ErV2BiO8 is known to have a bandgap of 2.63 eV.

CsZnErSe3 is characterized by a bandgap of 2.63 eV.

The bandgap of Er is 0 eV, as it is metallic.

Er3GaS6 is a wide-gap material with a bandgap of about 3.08 eV.

TlErP2Se6 has a bandgap of 2.13 eV.

CsZnErTe3 ($E_g$ = 2.12 eV) is a semiconductor.

The accepted value for the bandgap of DyNbO4 is approximately 4.93 eV.

With a bandgap of 0.31 eV, Dy4Ti(SeO)4 is a narrow-gap material.

Dy4O4Se3 is characterized by a bandgap of 1.32 eV.

Another example is Lu0.5Dy0.5VO4, with a bandgap of around 3.64 eV.